Tl2Ge2S5 has a band gap of 2.6 eV.

Eg(Ag2CdGeS4) = 2.32 eV.

ZrGeTe has no band gap: it is a metal.

Consider RbSmGeSe4, which has a band gap of 2.2 eV.

The band gap of LaAl2Ge2 is 0 eV, as it is metallic.

The valence and conduction bands of Tl2GeSe3 are separated by about 1.7 eV.